The band gap of CaLa₂Ti₃O₁₀ is 3.4 eV. For CaO, the band gap is 7.0 eV. CaIn₂S₄ is known to have a band gap of approximately 1.98 eV. Ca₂Os₂O₇ is a narrow-gap material. Its band gap is 0.24 eV. It takes around 0.9 eV to lift an electron across the band gap of Ca₂Sn. With a band gap of around 0.17 eV, CaAs₃ is a narrow-gap material. For Pb0.4Ca0.3Sr0.3MoO4, Eg = 3.4 eV. CaSnN₂ is a semiconductor whose band gap is around 2.3 eV. What is the band gap of Ca₂Pb? It is about 0.46 eV. CaV₂O₄ is characterized by a band gap of 0.07 eV.